La₂TiZnO₆ is characterized by a band gap of 3.9 eV. The band gap of LaMgZn₂ is 0 eV, as it is metallic. The valence and conduction bands of CaLa₂Ti₃O₁₀ are separated by around 3.4 eV. LaRh₃Si₂ is a metal ($E_g$ = 0 eV). Consider Kr, which has a band gap of about 11.61 eV. K₂SbF₂Cl₃ is a wide-gap material. Its band gap is approximately 4.01 eV.